$E_g$(Cu2ZnSn0.3Ge0.7S4) = 1.98 eV.

What is the bandgap of Cu3LiSn2O6? It is around 2.2 eV.